Take the forbidden gap of In0.91Ga0.09As to be 0.47 eV.

LaFe2As2 has a forbidden gap of 0 eV. It is a metal.

The conduction band of CsBaAsS4 lies 2.91 eV above its valence band.

CaRbFe4As4 is a metal (E_g = 0 eV).